Bandgap
- K3Ta3B2O12: 4.0 eV
- KBiS2 (alloy): 1.23 eV
- KSbS2: 1.67 eV
- Bi2K: 0 eV
- KC3: 0 eV
- potassium trivanadate (KV3O8): 1.91 eV